By experiment, one obtains for Bi2WO6 (Pca21, powder, orthorhombic Aurivillius, 300 K) a highest zone-centre phonon of 816 cm⁻¹.
By experiment, one obtains for BaC2 (I4/mmm, powder) a highest zone-centre phonon of 1831 cm⁻¹.
Measurements on PtTe (R-3m, film) yield a highest zone-centre phonon of 185.1 cm⁻¹.
Measurements on CuIr2S4 (Fd-3m, cubic spinel (metallic), 300 K) yield a highest zone-centre phonon of 403 cm⁻¹.
Measurements on MoSe2 (P63/mmc, monolayer, 4 K) yield a highest zone-centre phonon of 355.1 cm⁻¹.
Measurements on Mn2P2Se5S (R-3, 3.5 K) yield a highest zone-centre phonon of 555.4 cm⁻¹.
By experiment, one obtains for PbTe (Fm-3m, 300 K) a highest zone-centre phonon of 31.69 cm⁻¹.
Measurements on Zn(GaO2)2 (Fd-3m, powder) yield a highest zone-centre phonon of 706 cm⁻¹.
By experiment, one obtains for NH4IO4 (I41/a, powder, 293 K) a highest zone-centre phonon of 3236 cm⁻¹.
By experiment, one obtains for ThTi2O6 (C2/m, ceramic, brannerite (monoclinic)) a highest zone-centre phonon of 765 cm⁻¹.
By experiment, one obtains for Si7Ge3 (Fd-3m) a highest zone-centre phonon of 499 cm⁻¹.
By experiment, one obtains for RbBr (Fm-3m, film) a highest zone-centre phonon of 88 cm⁻¹.